C13H6Cl2N3O2 (P21/c, 293 K) by measurement -> unit cell a = 7.13 Å
Ni0.95Sn0.05 (Fm-3m) by measurement -> unit cell a = 3.57 Å
Rb2BaPt2C8N8 (P4/mmm, 298 K) by measurement -> unit cell a = 7.79 Å, c = 6.97 Å, 20.1 Å³ per atom
Sm2Fe14Co3 (R-3m) by measurement -> unit cell a = 8.54 Å, c = 12.43 Å